| Compound | Band-gap energy (eV) |
|---|---|
| YVO4 | 3.7 |
| Sr3V2O8 | 3.75 |
| VN0.80 | 0 |
| V2O5 | 2.24 |